Values from experiment

compound & method & value [1e-4 1/K] \\
\hline
NaCl (Fm-3m, 300 K): Volume thermal expansion coefficient of NaCl at 300 K and zero pressure, the reference point of a series in which it falls with hydrostatic pressure & experiment & 1.1752 \\